Na8Mn2(Ge2Se6)2
Forbidden gap: 1.95 eV

Ba3SiSe5
Forbidden gap: 2.58 eV

Pb0.6Ge0.4Se
Forbidden gap: 0.4 eV

SnSe0.8Te0.2
Forbidden gap: 0.6 eV

Cs3AuP2Se8
Forbidden gap: 2.24 eV

K2ZnSe2
Forbidden gap: 3.4 eV

LaFS0.25Se0.75
Forbidden gap: 2.28 eV

PbSe0.5Te0.5
Forbidden gap: 0.3 eV

Ga0.85In0.15Se
Forbidden gap: 1.89 eV

copper tantalum selenide
Forbidden gap: 2.35 eV